Strontium magnesium molybdate (Sr2MgMoO6) is a semiconductor with a gap of around 2.7 eV.

HgMg2 has no gap: it is a metal.

Hg2Mg has a gap of 0 eV. It is a metal.

The gap of MgTi(NiSb)2 is around 0.22 eV.

Magnesium metagermanate (MgGeO3) is an insulator whose gap is about 5.68 eV.

TlMg has a gap of 0 eV. It is a metal.